KSr4B3O9 (E_g = 3.91 eV) is a wide-gap material. K2Ti4O9 (E_g = 3.54 eV) is a wide-gap material.